BiPd has no bandgap: it is a metal.

Bi₂FeCrO₆ is characterized by a bandgap of 1.5 eV.

Bi₁₂TiO₂₀ is a wide-gap material. Its bandgap is 3.1 eV.

BiBr0.5I0.5 possesses a bandgap of 0.1 eV.

Cs3Bi0.8Sb1.2Br9 possesses a bandgap of about 2.45 eV.

MnBi is a metallic conductor, and has no bandgap.

Consider EuV₂BiO₈, which has a bandgap of 2.64 eV.

Going from Bi0.3Sb1.7Te3 to K0.5Bi0.5TiO3, the bandgap rises from 0.2 eV to 3.01 eV.

For Bi₂OS₂, Eg = 0.99 eV.